| Compound | Bandgap (eV) |
|---|---|
| GaP0.2As0.8 | 1.65 |
| PrFe4As12 | 0 |
| La5As2S9Cl3 | 2.87 |
| SrNi5As3 | 0 |
| SbAs | 0 |
| CdGeAs2 | 0.53 |